YbCuGe is a metal (E_g = 0 eV). The accepted value for the band gap of BaCuTeF is 2.3 eV. Another example is Sr2InO3CuS, with a band gap of about 2.29 eV. How wide is the band gap in Sr2InO3CuSe? It's 1.88 eV.